compound & method & value [pm per unit Cl fraction x] \\
\hline
SrClF (P4/nmm): Linear slope of the lattice constant c with Cl fraction x in SrFCl(x)Br(1-x), for x from 0 to 1; negative means c shrinks as Cl replaces Br, so replacing all Cl by Br lengthens c by 37.9 pm & experiment & -37.9 \\